Ca4Al2O6Fe2As2 is a metal (Eg = 0 eV).

The accepted value for the band gap of Lu0.5Sc0.5FeO3 is about 1.75 eV.

The band gap of Sr2FeMoO6 is 0 eV, as it is metallic.

What is the band gap of KBiFe2O5? It is 1.6 eV.

For FeP2, Eg = 0.37 eV.

Al8Fe4Np has a band gap of 0 eV. It is a metal.